Ti (P63/mmc, polycrystal): Enthalpy of the composition-invariant bcc (beta) to hcp (massive alpha) transformation in Ti with 13.5 wt% (6.5 at%) Ag, H(hcp) minus H(bcc) at the transformation temperature; negative means heat is released (uncertainty 45 cal/mol) | measured | value -585 cal/mol
Mg2SiO4 (Pnma, powder, 975 K): Enthalpy of the transition from olivine (forsterite, Pnma) to spinel (ringwoodite, Fd-3m) at 1 atm and about 1000 K, per mole of Mg2SiO4; positive means the spinel is higher in enthalpy (uncertainty 890 cal/mol) | measured | value 8790 cal/mol
Li (Fm-3m): Approximate heat absorbed when low-temperature close-packed Li (taken as hcp, later identified as mainly 9R, R-3m) reverts to bcc on warming, H(bcc) minus H(close-packed), scaled to complete transformation; positive means bcc lies higher | measured | value 14 cal/mol